Ca(ZnSb)2 is a narrow-gap material. Its forbidden gap is 0.26 eV. ZnMoO4 is a wide-gap material. Its forbidden gap is 3.22 eV. Zn has no forbidden gap: it is a metal. For Eu(ZnAs)2, $E_g$ = 1.12 eV.